Cu₆Ge₆O₂₄H₁₂ has a 3.76 eV band gap.

U₃F₁₂(H₂O) is a wide-gap material with a band gap of around 3.8 eV.

C₅H₆IN₃O₂ is a semiconductor. Its band gap is approximately 2.53 eV.

Indium(III) hydroxide (In(OH)₃) is characterized by a band gap of approximately 5.15 eV.